ZnS₂ exhibits a band gap of approximately 2.7 eV. What is the band gap of Zn0.25Mn0.75Ga2Se4? It is 2.52 eV. It takes 7.0 eV to lift an electron across the band gap of ZnF₂. Cu1.95Zn1.1Sn0.96Se4's band gap is 1.01 eV. It takes about 1.7 eV to lift an electron across the band gap of SrZn₂P₂. BaZnBi₂ is a metallic conductor, and has no band gap.